In2FeS4 is a semiconductor whose band gap is 1.38 eV. Take the band gap of Ga1.4In0.6O3 to be 3.98 eV. Consider Ga0.6In0.4As, which has a band gap of 0.9 eV. InPt3 is metallic, so its band gap is 0 eV.